Experimental results

## Al4ErNi (Cmcm, of the Er moments, in an incommensurate, sinusoidally modulated pattern, for Er)
Experimental results
magnetic order: antiferromagnetic

## LaCo2Ge2 (I4/mmm, by magnetisation, on a single crystal)
Experimental results
magnetic order: none

## EuZn2Ge2 (I4/mmm, by magnetic susceptibility, at low temperature)
Experimental results
magnetic order: antiferromagnetic

## RbCoCl3 (P63/mmc, at 1.5 K, by neutron diffraction, on a powder)
Experimental results
magnetic order: antiferromagnetic

## NdN (Fm-3m, by neutron diffraction, on a powder)
Experimental results
magnetic order: ferromagnetic

## HoNi2P2 (I4/mmm, of the Ho moments, with k = (1/2, 0, 1/2), by neutron diffraction, on a powder, at low temperature, for Ho)
Experimental results
magnetic order: antiferromagnetic

## Ba2YIrO6 (Fm-3m, down to 0.3 K, by muon spin rotation, on crushed single crystals)
Experimental results
magnetic order: none

## YbIr3Si7 (R-3c, powder, rhombohedral, 1.5 K)
Experimental results
magnetic order: antiferromagnetic

## Ca3Mn1.5Ru0.5O7 (Cmc21, orthorhombic n=2 Ruddlesden-Popper, Bb21m, 10 K)
Experimental results
magnetic order: antiferromagnetic

## Ba2ScO3FeAs (P4/nmm, down to 4.2 K, by Mössbauer spectroscopy, on a polycrystal)
Experimental results
magnetic order: none

## DyInPt (P-62m, with an antiferromagnetic component in the basal plane, by neutron diffraction, on a powder, at low temperature)
Experimental results
magnetic order: ferromagnetic

## MnH11C5NO6 (Cc, with moments canted by about 0.08°, at 1.8 K, by magnetometry)
Experimental results
magnetic order: antiferromagnetic

## Yb3Pt4 (R-3, with k = 0, at 1.4 K, by neutron diffraction, on a powder)
Experimental results
magnetic order: antiferromagnetic

## CrSb2 (Pnnm, marcasite)
Experimental results
magnetic order: antiferromagnetic

## MnTiO3 (R3c)
Experimental results
magnetic order: antiferromagnetic

## Co2MnSn (Fm-3m, at 5 K, by magnetometry, on a polycrystal)
Experimental results
magnetic order: ferromagnetic

## GdTiSi (P4/nmm, of the Gd moments, for Gd)
Experimental results
magnetic order: antiferromagnetic

## CaCu3Ru4O12 (Im-3, a Pauli paramagnet, at a low temperature, by nuclear magnetic resonance, on a polycrystal)
Experimental results
magnetic order: none

## SmFe4P12 (Im-3, of the Sm moments, for Sm)
Experimental results
magnetic order: ferromagnetic

## Mn3PdN (Pm-3m)
Experimental results
magnetic order: antiferromagnetic

## CuSe2O5 (C2/c, monoclinic, 6 K)
Experimental results
magnetic order: antiferromagnetic

## GdScSi (I4/mmm, from magnetisation measurements)
Experimental results
magnetic order: ferromagnetic

## ErMn6Sn6 (P6/mmm, hexagonal, 5 K)
Experimental results
magnetic order: ferrimagnetic

## HoSi2Pd2 (I4/mmm, in a sine-wave modulated pattern, by neutron diffraction, on a powder, at low temperature)
Experimental results
magnetic order: antiferromagnetic